Laboratory data

Researchers measured Cr2AlC (P63/mmc, polycrystal) and found that its shear modulus is 105 GPa.